SbTaO₄
Band gap: 3.7 eV

BaFe₄Sb₁₂
Band gap: 0 eV

NiMnSb
Band gap: 0 eV

Tl₃SbS₃
Band gap: 1.8 eV

SbSeI
Band gap: 1.7 eV

CeSbSe₂O
Band gap: 0.6 eV